The forbidden gap of As₂Se₃ (2.1 eV) is narrower than that of Mn₃As₂H₂₆S₈N₁₀ (2.46 eV). InAs0.66P0.34 is a semiconductor whose forbidden gap is around 0.7 eV. E_g(KSnAs) = 0.65 eV.